Al2CdSe4 (Eg = 2.95 eV) is a semiconductor.

The conduction band of CsGaSe3 lies around 2.17 eV above its valence band.

KPbBiSe3 is a semiconductor whose band gap is approximately 0.58 eV.

The band gap in In2Se3 (R3m) amounts to 1.35 eV.

The band gap of Al0.66In1.34Se3 is about 2.2 eV.

Another example is AgInSnSe4, with a band gap of about 0.94 eV.